| Crystal | Eg (eV) |
|---|---|
| dicalcium stannide | 0.9 |
| Cs2SnCl4.86Br1.14 | 4.03 |